Reported measurements

formula & method & unit cell \\
\hline
C14H4F5S2 (P-1, 153 K) & experiment & 11.9 Å³ per atom \\
CsNbF6 (R-3) & experiment & a = 7.87 Å, c = 8.16 Å, 18.2 Å³ per atom \\